CsVO₃
Forbidden gap: 3.1 eV

Cs3Bi1.34Sb0.66Br9
Forbidden gap: 2.49 eV

Cs₂LiVO₄
Forbidden gap: 3.7 eV

Cs₂FeP₂Se₆
Forbidden gap: 2.02 eV

Cs₃ZnI₅
Forbidden gap: 4.33 eV

CsTl0.9Cl3
Forbidden gap: 2.5 eV

CsMg0.25W1.75O6
Forbidden gap: 3.5 eV

CsZnDyTe₃
Forbidden gap: 2.12 eV

Cs3Bi0.4Sb1.6Br9
Forbidden gap: 2.47 eV

CsHgYSe₃
Forbidden gap: 2.54 eV